## Mo (Im-3m, 273 K)
Experimental results
resistivity: 5.02 μΩ cm

## SbAs (R3m, in the basal plane, 295 K)
Experimental results
resistivity: 80 μΩ cm

## NiCo2S4 (Fd-3m, 295 K)
Experimental results
resistivity: 800 μΩ cm

## LaFePO (P4/nmm, in the basal plane, 300 K)
Experimental results
resistivity: 250 μΩ cm

## RbTh2Mn4P4N2 (I4/mmm, polycrystal, 295 K)
Experimental results
resistivity: 2200 μΩ cm

## Cr1.1Fe0.9As (P-62m, along c, 300 K)
Experimental results
resistivity: 250 μΩ cm

## NdAl4Ge2Au (R-3m, 300 K)
Experimental results
resistivity: 60 μΩ cm

## Re (P63/mmc, polycrystal, 273 K)
Experimental results
resistivity: 17.2 μΩ cm

## Ce(AgGe)2 (I4/mmm, along c, 295 K)
Experimental results
resistivity: 106 μΩ cm

## K(FeAs)2 (I4/mmm, in the basal plane, 295 K)
Experimental results
resistivity: 300 μΩ cm

## SrMoO3 (Pm-3m, perovskite, 295 K)
Experimental results
resistivity: 5 μΩ cm

## Sr3Ir4Sn13 (Pm-3n, 300 K)
Experimental results
resistivity: 168 μΩ cm

## TiH2 (Fm-3m, polycrystal, 298 K)
Experimental results
resistivity: 71 μΩ cm

## Nb4AlC3 (P63/mmc, polycrystal, 295 K)
Experimental results
resistivity: 75 μΩ cm

## Mn (I-43m, polycrystal, 293 K)
Experimental results
resistivity: 144 μΩ cm

## Ti2AlC0.5N0.5 (P63/mmc, 300 K)
Experimental results
resistivity: 36 μΩ cm

## LaS (Fm-3m, 295 K)
Experimental results
resistivity: 25 μΩ cm

## Sn (I41/amd, in the basal plane, 273 K)
Experimental results
resistivity: 9.013 μΩ cm

## Rb (Im-3m, polycrystal, 293 K)
Experimental results
resistivity: 12.8 μΩ cm

## V5Ge3 (I4/mcm, polycrystal, 293 K)
Experimental results
resistivity: 210 μΩ cm

## LaNi2AsN (Cmcm, polycrystal, 295 K)
Experimental results
resistivity: 350 μΩ cm

## VN (Fm-3m, 295 K)
Experimental results
resistivity: 85 μΩ cm

## TaSiAs (P4/nmm, nanostructure, 725 nm, 300 K)
Experimental results
resistivity: 398 μΩ cm

## Co (P63/mmc, 293 K)
Experimental results
resistivity: 6.24 μΩ cm

## PrSi (Pnma, FeB-type orthorhombic, along b, 295 K)
Experimental results
resistivity: 55 μΩ cm

## SrFe2As2 (I4/mmm, ceramic, ThCr2Si2-type tetragonal, 300 K)
Experimental results
resistivity: 830 μΩ cm

## SrFe2P2 (I4/mmm, 300 K)
Experimental results
resistivity: 30 μΩ cm

## Ba2Y(CuO2)4 (Cmmm, along c, 295 K)
Experimental results
resistivity: 350 μΩ cm

## Ho (P63/mmc, in the basal plane, 295 K)
Experimental results
resistivity: 101.5 μΩ cm

## IrTe2 (C2/m, polycrystal, 300 K)
Experimental results
resistivity: 120 μΩ cm

## Tm (P63/mmc, in the basal plane, 295 K)
Experimental results
resistivity: 88 μΩ cm

## TaSiAs (P4/nmm, nanostructure, 255 nm, 300 K)
Experimental results
resistivity: 154 μΩ cm